Eu(CdP)2 is characterized by a bandgap of around 1.23 eV. EuAu5 is a metal (E_g = 0 eV).